PrVO₄
Gap: 3.06 eV

NaBiMo1.5W0.5O8
Gap: 3.13 eV